Measured properties

Sr2Co2O5 (Ima2) | experimental | unit cell a = 15.78 Å, b = 5.57 Å, c = 5.47 Å, 13.4 Å³ per atom